When MnTe (P63mc, film) is measured, the unit cell is a = 4.47 Å, c = 7.34 Å.
Researchers measured YAuSn (P63mc) and found that its unit cell is c = 7.37 Å.